Cd₃Se₃O₁₀
Band-gap energy: 4.39 eV

LiGaO₂
Band-gap energy: 5.6 eV

ThTeO
Band-gap energy: 1.45 eV

K₂Ti₄O₉
Band-gap energy: 3.54 eV

Lu0.5Ho0.5VO4
Band-gap energy: 3.68 eV

Ni₃(PO₄)₂
Band-gap energy: 4.74 eV

UO₃
Band-gap energy: 2.3 eV

LaNbO₄
Band-gap energy: 4.35 eV

Mn₃TeO₆
Band-gap energy: 2.6 eV

Cu₃V₂O₈
Band-gap energy: 2.0 eV